Bandgap
- Rh3Bi14: 0 eV
- CeRhSi3: 0 eV
- RhMo: 0 eV
- La5Rh4: 0 eV
- B2LaRh3: 0 eV
- LaRh2: 0 eV